Forbidden gap
- GaPO4: 7.1 eV
- Tl3PS4: 2.2 eV